Experimental results

- Fe4P3H4NO12 (Pnnm, 294 K): unit cell (experimental) a = 9.8 Å, b = 16.62 Å, c = 6.3 Å, 10.7 Å³ per atom